Consider Li₂SrSnS₄, which has a bandgap of about 3.1 eV.

For SrSn₄, the bandgap is zero.